Experiment gives UCu4.25Al7.75 (I4/mmm, 1.6 K) a unit cell of a = 8.746 Å, c = 5.096 Å.
Experiments find that TlSbS2 (P-1) has a unit cell of 26.66 Å³ per atom.
Experiments find that LaZn3As3 (Pnma) has a unit cell of a = 12.594 Å, b = 4.105 Å, c = 11.597 Å.
Experiment gives Nb3B4 (Immm) a unit cell of a = 3.137 Å, b = 3.305 Å, c = 14.82 Å, 10.97 Å³ per atom.
Experiments find that SiAg2O3 (P212121) has a unit cell of a = 4.527 Å, b = 7.108 Å, c = 9.959 Å, 13.35 Å³ per atom.
Experiments find that As2Os (Pnnm, 298 K) has a unit cell of a = 5.406 Å, b = 6.175 Å, c = 2.994 Å, 16.66 Å³ per atom.
Experiments find that Hf2Cu2In (P42/mnm, polycrystal) has a unit cell of a = 7.155 Å, c = 6.77 Å.
Experiments find that YFe2 (Fd-3m) has a unit cell of a = 7.36 Å.
Experiments find that ZrFe6Ge4 (R-3m, powder) has a unit cell of a = 5.076 Å, c = 20.086 Å.
Experiments find that Eu2Mo4O15 (P-1, 296 K) has a unit cell of 15.30 Å³ per atom.
Experiments find that K2NaGaAs2 (Ibam) has a unit cell of a = 6.733 Å, b = 14.809 Å, c = 6.574 Å, 27.31 Å³ per atom.
Experiment gives RbLiS (P4/nmm) a unit cell of c = 7.255 Å.
Experiments find that GdTiGe (I4/mmm) has a unit cell of a = 4.065 Å, c = 15.454 Å, 21.28 Å³ per atom.
Experiment gives C7H11NO4 (P21, 100 K) a unit cell of 8.09 Å³ per atom.
Experiments find that Sc6IrTe2 (P-62m, polycrystal, 1.5 K) has a unit cell of a = 7.669 Å, c = 3.844 Å.
Experiments find that Dy2Tl (P63/mmc) has a unit cell of a = 5.301 Å, c = 6.652 Å.
Experiment gives Ba4Y2Cu6O13 (Pmmm) a unit cell of a = 3.883 Å, b = 7.69 Å, c = 11.737 Å, 14.02 Å³ per atom.
Experiment gives BaH7C2PO8 (P21/c, 293 K) a unit cell of 10.58 Å³ per atom.
Experiment gives UFeS3 (Cmcm, 100 K) a unit cell of a = 3.791 Å, b = 11.574 Å, c = 8.688 Å, 19.06 Å³ per atom.
Experiment gives Cs2CoBr4 (Pnma, orthorhombic, 0.1 K) a unit cell of a = 10.137 Å, b = 7.593 Å, c = 13.281 Å.
Experiments find that C8H8BrNO2 (P21, 296 K) has a unit cell of a = 3.985 Å, b = 9.108 Å, c = 12.141 Å.
Experiments find that C16H8Cl2N2O2 (P21/c) has a unit cell of a = 13.317 Å, b = 4.54 Å, c = 11.853 Å.
Experiments find that SnH16Cl4O8 (C2/c, 200 K) has a unit cell of 11.94 Å³ per atom.
Experiments find that YbAu3.86Al8Si1.14 (P4/mmm) has a unit cell of a = 4.229 Å, c = 14.422 Å.